Bi2Te2S is known to have an energy gap of 0.22 eV. Take the energy gap of SnP2S6 to be 2.3 eV.